UPdSn has a gap of 0 eV. It is a metal.

URuGa is a metal ($E_g$ = 0 eV).

The gap of MnU6 is 0 eV, as it is metallic.

What is the gap of UGa2? It has none, as it is a metal.